| Crystal | Band-gap energy (eV) |
|---|---|
| Ba2ZnTeO6 | 3.52 |
| Sn1.03Te | 0.21 |
| Cd4HgTe5 | 1.05 |
| B2Ir3Th | 0 |
| ThNi5 | 0 |
| K3Cu3Th2S7 | 2.49 |